As measured, FeSn2 (I4/mcm, at 5 K, for Fe) is found to have an ordered moment of 1.7 μB. CoNi3 (Fm-3m, for Ni) was studied experimentally, and its ordered moment equals 0.65 μB. Mn2VGa (Fm-3m, for Mn, 295 K) was studied experimentally, and its ordered moment equals -1.3 μB. As measured, Ni2ScSbO6 (R3, powder, trigonal corundum-related Ni3TeO6 type, for Ni, 1.7 K) is found to have an ordered moment of 1.9 μB. As measured, Lu(Fe2Ge)2 (P42/mnm, in the low-temperature orthorhombic phase, by neutron diffraction, for Fe) is found to have an ordered moment of 0.44 μB. As measured, KMnAs (P4/nmm, powder, for Mn, 14 K) is found to have an ordered moment of 4 μB. ErVO3 (Pnma, for V, 6 K) was studied experimentally, and its ordered moment equals 1.5 μB. Mn3Ga (I4/mmm, powder, for Mn) was studied experimentally, and its ordered moment equals 3 μB. FeZnMo3O8 (P63mc, for Fe, 4.2 K) was studied experimentally, and its ordered moment equals 4.2 μB. As measured, Sr2Mn3As2O2 (I4/mmm, powder, for Mn, 4 K) is found to have an ordered moment of 3.4 μB. LaPr3(CoP)8 (I4/mmm, for Pr, 4 K) was studied experimentally, and its ordered moment equals 3.1 μB. YCo4Ga (P6/mmm, for Co, 293 K) was studied experimentally, and its ordered moment equals 0.9 μB. As measured, Ba2FeSbSe5 (Pnma, powder, orthorhombic, for Fe, 1.5 K) is found to have an ordered moment of 4.1 μB. As measured, Fe2.05Ti0.95O4 (Fd-3m, for Fe, 4.2 K) is found to have an ordered moment of 4.2 μB. LaFeAsO0.98F0.02 (Cmme, doped, orthorhombic low-temperature phase, for Fe, 2 K) was studied experimentally, and its ordered moment equals 0.59 μB. As measured, Gd2Sn2O7 (Fd-3m, powder, pyrochlore, for Gd, 0.1 K) is found to have an ordered moment of 6 μB.